Another example is NaSnAs, with a band gap of 0.65 eV.

The band gap of Cs2SnCl5.11Br0.89 is 4.42 eV.